What is the energy gap of LaCu₆? It has none, as it is a metal. Sr₂ScO₃CuSe is known to have an energy gap of 2.95 eV. Take the energy gap of Cu0.8Ag0.2In5S8 to be approximately 1.34 eV. It takes 3.8 eV to lift an electron across the energy gap of Cu₆Si₆O₂₄H₁₂. The valence and conduction bands of LiCu₃TiTe₄ are separated by around 1.34 eV. LaGdCuO₄ and Cu₆Si₆O₁₈ have energy gaps of 1.8 and 3.52 eV, respectively. UAgCu₄ has no energy gap: it is a metal. How wide is the energy gap in SrCuO₂? It's approximately 1.42 eV. CuSSe has no energy gap: it is a metal.